Bandgap
- SrZnSiSe4: 1.93 eV
- In2Se3 (R3m): 1.35 eV
- CuInS1.2Se0.8: 1.16 eV
- Sr0.25Pb1.75GeSe4: 1.45 eV
- Ag2SeO3: 3.72 eV
- LiGaSe2: 3.57 eV